What is the bandgap of FeOCl? It is 1.9 eV. Cs2SnI2Cl2 possesses a bandgap of 2.62 eV. Cs2SnCl2.35Br3.65 has a bandgap of 3.4 eV. CeRh3 has no bandgap: it is a metal.